What is the band gap of ThOs3B2? It has none, as it is a metal.

ThPt2 is a metal, with no band gap.

The band gap of RhTh is 0 eV, as it is metallic.

B6Th has a band gap of 0 eV. It is a metal.

Going from thorium(IV) nitride (Th3N4) to thorium nitride chloride, the band gap rises from 1.7 eV to 3.79 eV.

What is the band gap of Os3Th7? It has none, as it is a metal.

ThNi2Al3 is a metal, with no band gap.

The band gap of ThB is 0 eV, as it is metallic.

ThNi2B2C is a metal, with no band gap.